Eg(Er3GaS6) = 3.08 eV. Consider ErNi0.96Sb, which has a band gap of 0.1 eV. ErV2BiO8 exhibits a band gap of 2.63 eV. Eg(Lu0.5Er0.5VO4) = 3.68 eV. The band gap in Er2S3 amounts to approximately 2.58 eV. Consider RbEr2AsS7, which has a band gap of 2.42 eV.